- Sr2CdAs2 (Cmc21, 150 K): unit cell (experimental) a = 4.446 Å, b = 16.904 Å, c = 7.588 Å, 28.52 Å³ per atom
- CaMn7O12 (R-3, 250 K): unit cell (experimental) a = 10.455 Å, c = 6.341 Å, 10.01 Å³ per atom
- VCrO4 (C2/m, 293 K): unit cell (experimental) 11.66 Å³ per atom
- C8H20Cl4Se2Sn (P21/c, 120 K): unit cell (experimental) a = 7.124 Å, b = 11.536 Å, c = 10.243 Å
- InAs0.32Sb0.68 (F-43m): unit cell (experimental) a = 6.346 Å
- ZrC0.82 (Fm-3m): unit cell (experimental) a = 4.7 Å
- ZnSnN2 (Pna21, film): unit cell (experimental) b = 6.811 Å
- Rh3In2S2 (R-3m, 293 K): unit cell (experimental) c = 13.581 Å
- Li2Co(SO4)2 (P21/c, powder, 15 K): unit cell (experimental) a = 4.967 Å, b = 8.091 Å, c = 8.764 Å
- C10H7F2N3O (P-1, 294 K): unit cell (experimental) 10.66 Å³ per atom
- Co3.06Cu0.94 (Fm-3m): unit cell (experimental) a = 3.568 Å
- Nb(SCl)2 (C2/m): unit cell (experimental) a = 6.278 Å, b = 11.091 Å, c = 6.693 Å
- In2P3S9 (P21/c): unit cell (experimental) 22.39 Å³ per atom
- Co3Si (P63/mmc, powder): unit cell (experimental) a = 4.98 Å, c = 4.07 Å
- CeAl3Ni2 (P6/mmm, polycrystal): unit cell (experimental) a = 5.329 Å, c = 4.052 Å
- C9H7N5 (P-1, 293 K): unit cell (experimental) 10.68 Å³ per atom
- GdBiPt (F-43m): unit cell (experimental) a = 6.68 Å
- Ba2YOsO6 (Fm-3m, powder, 295 K): unit cell (experimental) a = 8.351 Å
- NbFeTe2 (P21/c, 293 K): unit cell (experimental) 22.91 Å³ per atom
- CePt5 (P6/mmm, polycrystal): unit cell (experimental) a = 5.378 Å
- Zn0.95Na0.05O (P63mc, film): unit cell (experimental) a = 3.24 Å, c = 5.19 Å
- C9H8O4S (P-1, 296 K): unit cell (experimental) 10.56 Å³ per atom
- CuP2 (P21/c, film): unit cell (experimental) a = 5.8 Å, b = 4.82 Å, c = 7.53 Å
- Lu4Ge6Rh7 (Im-3m): unit cell (experimental) a = 8.244 Å, 16.48 Å³ per atom